Forbidden gap
- SnSe0.8Te0.2: 0.6 eV
- Nb₃Se₄: 0 eV
- SrZnSnSe₄: 2.14 eV
- Eu₄O₄Se₃: 1.26 eV
- Ti₃Se₄: 0 eV
- Bi₂TeSe₂: 0.25 eV